- Si (Fd-3m): Initial slope of the low-temperature indirect (X-like) excitonic gap of Si1-xGex with Ge fraction x: the linear term of a quadratic fit that starts at 1.155 eV in pure Si (negative means Ge narrows the gap): value (measured) -0.43 eV per unit Ge fraction x
- Si (Fd-3m): Slope of the low-temperature indirect L-band gap of Si1-xGex with Ge fraction x, Eg(L) = 2.010 - 1.270x eV, which is the fundamental gap only in Ge-rich alloys; negative means more Ge narrows the gap: value (measured) -1.27 eV per unit Ge fraction x